| Compound | E_g (eV) |
|---|---|
| antimony(III,V) oxide (SbO₂) | 3.26 |
| Ge₃₈Sb₈I₈ | 1.16 |
| Sb₂Os | 0.2 |
| BiSnSbO₆ | 2.83 |
| yttrium platinum antimonide (YPtSb) | 0.16 |
| Cs3(Sb0.43Bi0.57)2Br9 | 2.11 |
| DyNiSb | 0.13 |
| BaFe₄Sb₁₂ | 0 |
| Ba₄SiSb₂Se₁₁ | 1.43 |
| cerium antimonide | 0 |